Take the band gap of RbBe₂BO₃F₂ to be 8.18 eV.

Consider Rb₂Ag₂GeSe₄, which has a band gap of 1.83 eV.